Ytterbia (Yb₂O₃) possesses a band gap of around 4.9 eV.

YbNi₄P₂ has a band gap of 0 eV. It is a metal.